| Compound | $E_g$ (eV) |
|---|---|
| BaSr₂Sc₂Cu₂S₂O₅ | 3.21 |
| AgScO₂ | 3.8 |
| ScGa₃ | 0 |
| ScCuS₂ | 2.05 |
| Ba₃Sc₂Cu₂S₂O₅ | 3.27 |
| LaScO₃ | 6.0 |